Some typical values of the energy gap are 3.9 eV for Ca2.5Sr0.5Ti2O7 and 10.4 eV for lithium strontium hexafluoroaluminate (LiSrAlF6).